Consider antimony triiodide (SbI₃), which has a band gap of 2.3 eV.

LaFe₄Sb₁₂ has no band gap: it is a metal.

What is the band gap of Cs₄MnSb₂Cl₁₂? It is 2.98 eV.

Uranium antimonide has a band gap of 0 eV. It is a metal.

Ba₂FeSbS₅ is characterized by a band gap of around 0.95 eV.

Gallium(III) antimonide (GaSb) exhibits a band gap of about 0.7 eV.

The valence and conduction bands of InAs0.4Sb0.6 are separated by approximately 0.1 eV.

With a band gap of 0.16 eV, FeNiSb₆ is a narrow-gap material.

SrCu₂Sb₂ is a metal, with no band gap.

U₃Ni₃Sb₄ has a band gap of 0.27 eV.